Measured properties

Experiment gives Fe2TiO4 (Fd-3m, 298.15 K) a formation enthalpy of -1490 kJ/mol. Experiment gives HfSiO4 (I41/amd, powder, 298 K) a formation enthalpy of -2050 kJ/mol.